Values from experiment

composition	unit cell (experimental)
LuClWO4 (P-1)	a = 5.929 Å, c = 6.844 Å
FeH16C4N2Cl4 (Pccn, 296 K)	a = 7.224 Å, b = 7.284 Å, c = 21.677 Å, 10.56 Å³ per atom